Eg(Ba₂BiInSe₅) = 1.4 eV. The accepted value for the band gap of dibismuth trimolybdenum dodecaoxide is approximately 2.88 eV. Lithium bismuthide (Li₃Bi) is characterized by a band gap of 0.7 eV. The accepted value for the band gap of Bi₂O₂(OH)(NO₃) is 3.24 eV. C₈H₂₂N₂OBi₂I₈ has a band gap of 1.91 eV. Take the band gap of Cs3Sb1.86Bi0.14Cl9 to be 2.88 eV. What is the band gap of Bi₂Pt? It has none, as it is a metal. BaZr0.999Bi0.001O3 possesses a band gap of about 4.9 eV. The valence and conduction bands of KBiS₂ (alloy) are separated by about 1.23 eV. Cs3Bi2Br6.75Cl2.25 (Eg = 2.67 eV) is a semiconductor.